RbPb₂Cl₂Br₃ possesses a band gap of 3.62 eV.

Rb₂InP₂S₇ is known to have a band gap of about 3.23 eV.

What is the band gap of plutonium beryllide (PuBe₁₃)? It has none, as it is a metal.

Pu₃S₄ is known to have a band gap of about 0.5 eV.

Another example is plutonium monosulfide, with a band gap of 0.24 eV.

PuPt₃ is a metal, with no band gap.